Measured properties

In the laboratory, NaH3SO5 (Cc, at 589 nm, middle principal value) shows a refractive index of 1.46.
According to lab measurements, Al0.411Ga0.589As (F-43m, at 1550 nm, zinc blende, 293 K) has a refractive index of 3.177.
In the laboratory, NH4VO3 (Pbcm, powder, at 589 nm, greatest principal value) shows a refractive index of 1.925.
In the laboratory, MgMoO4 (C2/m, powder, at 589 nm, least principal value) shows a refractive index of 1.82.